Another example is iron ditelluride (FeTe₂), with a forbidden gap of approximately 0.92 eV.

YFO (Eg = 2.6 eV) is a semiconductor.

With a forbidden gap of 2.1 eV, YbFO is a semiconductor.

FeGa2.466Al0.534 has a 0.35 eV forbidden gap.